SbTa3 has no band gap: it is a metal. Ba2GdSbO6 has a band gap of 4.46 eV. HoNi0.92Sb is a narrow-gap material with a band gap of approximately 0.15 eV. The band gap of CrSb is 0 eV, as it is metallic. The valence and conduction bands of Ge8Sb2Te11 are separated by around 0.58 eV. With a band gap of about 1.73 eV, NaSbS2 is a semiconductor. EuAuSb has no band gap: it is a metal. The conduction band of PbSbO2I lies approximately 2.48 eV above its valence band. Sb2S3's band gap is around 1.7 eV. For Ba2DySbO6, $E_g$ = 4.52 eV.